By experiment, one obtains for Re7Nb3 (I-43m, cubic alpha-Mn structure, 300 K) a unit cell of a = 9.718 Å. By experiment, one obtains for Ba3Al2P6H6O18 (R-3, 293 K) a unit cell of a = 15.623 Å, c = 12.468 Å, 12.55 Å³ per atom. Measurements on K3VO8 (I-42m, powder) yield a unit cell of c = 7.73 Å. Measurements on Li2InAg (F-43m, powder) yield a unit cell of a = 6.58 Å. Measurements on C4H3O3N5 (P21/c, 293 K) yield a unit cell of 11.13 Å³ per atom. Measurements on Fe4Nb2O9 (P-3c1, trigonal corundum-derived, 300 K) yield a unit cell of a = 5.212 Å, c = 14.204 Å. By experiment, one obtains for Hf5P7Pd9 (Amm2) a unit cell of a = 3.776 Å, b = 26.382 Å, c = 6.5 Å, 15.42 Å³ per atom. By experiment, one obtains for BaZn2As2O8 (P21/c) a unit cell of 15.90 Å³ per atom.